| Crystal | Energy gap (eV) |
|---|---|
| Li2CdSnS4 | 3.26 |
| K3AgSn3Se8 | 1.8 |
| Tl2SnS3 | 1.44 |
| SnSe0.87S0.1I0.03 | 0.93 |
| La2Sn2O7 | 4.5 |
| Cs2SnCl2.57Br3.43 | 3.51 |
| UPt2Sn | 0 |
| SnS1.6Se0.4 | 1.9 |
| MgSn(OH)6 | 4.09 |
| TlSn2I5 | 2.14 |